Table 1. Band gap of some solids
Material	$E_g$ (eV)
CeRhSn₂	0
Ba₂B₅O₉Cl	6.56
Pb₂VO₂(SeO₃)₂Cl	2.41
CoCl₂	3.35
Cu(OH)Cl	2.4
RbCl	8.29
LiCl	9.4
BiSCl	1.89
La₃Se₄Cl	1.75
KClO₄	6.0